Laboratory data

PrAlGe (I41md, tetragonal noncentrosymmetric I41md) by measurement -> magnetic order ferromagnetic
BaNiF4 (Cmc21, with neighbouring moments antiparallel within puckered sheets, at 4.2 K, by neutron diffraction, on a powder) by measurement -> magnetic order antiferromagnetic